Values from experiment

Q: What unit cell has been measured for LiVGe2O6 (P21/c)?
A: 11.04 Å³ per atom.

Task: give the experimental result for NaCaSiHO4 (P21).
Answer: unit cell 11.62 Å³ per atom

Task: give the experimental result for TlSbSe2 (P21).
Answer: unit cell 27.74 Å³ per atom

Q: What unit cell has been measured for FeF2 (P42/mnm)?
A: a = 4.694 Å.

Q: What unit cell has been measured for BaZn2Sn2 (P4/nmm)?
A: a = 4.69 Å, c = 11.33 Å, 24.92 Å³ per atom.

Q: What unit cell has been measured for FeC5O5 (C2/c)?
A: 16.01 Å³ per atom.

Q: What unit cell has been measured for CaP3H10NO12 (P21212)?
A: a = 12.537 Å, b = 12.821 Å, c = 7.029 Å, 10.46 Å³ per atom.

Task: give the experimental result for CrCl2 (Pnnm).
Answer: unit cell a = 5.974 Å, b = 6.624 Å, c = 3.488 Å, 23.00 Å³ per atom

Q: What unit cell has been measured for CsHgBr3 (P32, trigonal noncentrosymmetric, 296 K)?
A: a = 8.048 Å, c = 9.904 Å.

Q: What unit cell has been measured for Na11Zn2Sb5 (P-1, triclinic, 100 K)?
A: a = 8.874 Å, b = 10.641 Å, c = 11.428 Å.

Q: What unit cell has been measured for YbRh6Si4 (P-6m2)?
A: a = 6.96 Å, c = 3.72 Å.

Q: What unit cell has been measured for ZrP2H2O6 (P-3m1)?
A: a = 5.418 Å, c = 5.579 Å, 12.89 Å³ per atom.

Task: give the experimental result for CsGdZnSe3 (Cmcm, 153 K).
Answer: unit cell a = 4.168 Å

Q: What unit cell has been measured for TeAuCl7 (P-1)?
A: 28.47 Å³ per atom.

Q: What unit cell has been measured for C14H10F2N3 (P21/m, 150 K)?
A: 10.27 Å³ per atom.

Task: give the experimental result for Cu2P2O7 (C2/c).
Answer: unit cell 10.92 Å³ per atom

Task: give the experimental result for Ba2CrO4 (Pna21).
Answer: unit cell a = 7.67 Å, b = 10.39 Å, c = 5.89 Å, 16.76 Å³ per atom

Q: What unit cell has been measured for LaBi2IO4 (P4/mmm)?
A: a = 4.001 Å, c = 9.656 Å.

Q: What unit cell has been measured for PtGe (Pnma, powder)?
A: a = 5.75 Å, b = 3.72 Å, c = 6.11 Å.

Task: give the experimental result for Zn0.96Na0.04O (P63mc, film).
Answer: unit cell a = 3.24 Å, c = 5.19 Å

Q: What unit cell has been measured for Cu8SiSe6 (Pmn21)?
A: a = 7.284 Å, b = 7.218 Å, c = 10.228 Å, 17.93 Å³ per atom.

Q: What unit cell has been measured for RbCuTeS3 (P21/c)?
A: a = 7.434 Å, b = 10.526 Å, c = 8.234 Å.

Task: give the experimental result for LaVSe2O (C2/m, 293 K).
Answer: unit cell 19.20 Å³ per atom

Task: give the experimental result for Nd4V5Si4O22 (C2/m, 293 K).
Answer: unit cell 11.53 Å³ per atom

Q: What unit cell has been measured for UMn2 (Fd-3m)?
A: a = 7.17 Å, 15.36 Å³ per atom.

Q: What unit cell has been measured for CsMo3Br3Cl4 (P31c)?
A: a = 10.06 Å, c = 14.7 Å, 29.28 Å³ per atom.

Q: What unit cell has been measured for NH11PtC5O2SCl2 (P1, 130 K)?
A: 11.08 Å³ per atom.

Task: give the experimental result for C36H22Br3N10 (P-1, 293 K).
Answer: unit cell a = 7.238 Å

Task: give the experimental result for Cu4P2O9 (P-1).
Answer: unit cell 11.21 Å³ per atom

Task: give the experimental result for BaB4Sb2O12 (C2/c, 293 K).
Answer: unit cell 11.77 Å³ per atom

Task: give the experimental result for KRuF6 (R-3, powder).
Answer: unit cell c = 7.414 Å

Q: What unit cell has been measured for Lu2Si2O7 (P43212, 293 K)?
A: a = 6.562 Å, c = 11.954 Å, 11.70 Å³ per atom.